Values from experiment

As measured, NiPS3 (C2/m, nanostructure, 17 layers, absorbance onset) is found to have an optical gap of 1.42 eV.
As measured, Cd0.98Bi0.02O (Fm-3m, film, optical absorption) is found to have an optical gap of 2.59 eV.
As measured, Cs2SnBr4.25Cl1.75 (Fm-3m, diffuse reflectance) is found to have an optical gap of 3.33 eV.
As measured, Cd0.97Ni0.03O (Fm-3m, film, optical transmittance) is found to have an optical gap of 2.52 eV.
Zn(SbO3)2 (P42/mnm, the weak onset of a forbidden direct transition, at an unstated temperature, from a Tauc plot, on a single crystal) was studied experimentally, and its optical gap equals 3.38 eV.
NaYbS2 (R-3m, roughly, at an unstated temperature, by optical absorption) was studied experimentally, and its optical gap equals 2.7 eV.
As measured, BN (P63/mmc, deep-UV photoluminescence) is found to have an optical gap of 5.96 eV.
As measured, RbZn2BCl2O3 (R32, UV absorption edge (198 nm)) is found to have an optical gap of 6.25 eV.
Pb2WO5 (C2/m, at an unstated temperature, by ultraviolet and visible reflectance, on a powder) was studied experimentally, and its optical gap equals 3.9 eV.
As measured, CuBiSCl2 (Cmcm, at an unstated temperature, by diffuse reflectance, on a polycrystalline sample) is found to have an optical gap of 1.25 eV.
Sn0.87Al0.13O2 (P42/mnm, nanostructure, UV-vis absorption) was studied experimentally, and its optical gap equals 4.51 eV.
As measured, Cs4PbBr6 (R-3c, film, optical absorption) is found to have an optical gap of 3.95 eV.
As measured, KBe2BO3F2 (R32, UV absorption edge) is found to have an optical gap of 8.43 eV.
Cs2TiBr6 (Fm-3m, powder, diffuse reflectance) was studied experimentally, and its optical gap equals 1.9 eV.
PdO (P42/mmc, film, extrapolated onset of strong optical absorption) was studied experimentally, and its optical gap equals 2.13 eV.
Y0.999Bi0.001VO4 (I41/amd, inflection point of the photoluminescence excitation edge (Bi-V charge transfer), 295 K) was studied experimentally, and its optical gap equals 3.59 eV.
In4Sn3O12 (R-3, UV absorption edge) was studied experimentally, and its optical gap equals 3.8 eV.
As measured, Cu2OSeO3 (P213, roughly, the onset of charge-transfer excitations, at 15 K, by spectroscopic ellipsometry, on a single crystal) is found to have an optical gap of 2.5 eV.
Ne (Fm-3m, n=1 exciton in vacuum-ultraviolet absorption) was studied experimentally, and its optical gap equals 17.59 eV.
V1.94Yb0.06O5 (Pmmn, doped, orthorhombic (JCPDS 41-1426), UV-vis absorption) was studied experimentally, and its optical gap equals 2.17 eV.
C24H26N2O2S2 (P-1, diffuse reflectance) was studied experimentally, and its optical gap equals 2.74 eV.
As measured, CdO (Fm-3m, film, 20 nm, optical absorption) is found to have an optical gap of 2.69 eV.
Cs2NaY0.997Ce0.003Br6 (Fm-3m, first exciton maximum in the excitation spectrum of self-trapped exciton emission, 10 K) was studied experimentally, and its optical gap equals 6.16 eV.
CdAl2Se4 (I-4, assuming a direct transition, at room temperature, by optical transmittance and reflectance, on a single crystal) was studied experimentally, and its optical gap equals 2.95 eV.